The band gap in Ag2SeO3 amounts to 3.72 eV. Cu2PbO2 (Eg = 1.7 eV) is a semiconductor. The valence and conduction bands of CsAu(IO3)4 are separated by 2.6 eV. CrNbO4 has a band gap of about 2.39 eV. The valence and conduction bands of Sm2Ti2S2O5 are separated by 2.0 eV. The valence and conduction bands of LaMnPO are separated by 1.0 eV. Sr3SiO is a semiconductor. Its band gap is about 0.84 eV. For Gd2FeSbO7, Eg = 2.15 eV. NdO has a band gap of 0 eV. It is a metal. What is the band gap of SnO? It is 0.7 eV.